Reported measurements

- ZrB12 (Fm-3m, 300 K): Isothermal mode Grüneisen parameter, B0 dln(omega)/dP with B0 = 234 GPa, averaged over the three low-frequency components (about 175-230 cm-1, overtones of soft acoustic phonons) of the two-phonon Raman spectrum, under pressure up to 4 GPa (not biaxial strain) at 300 K; positive means the phonons stiffen on compression; uncertainty 0.4: value (measured) 4.3 dimensionless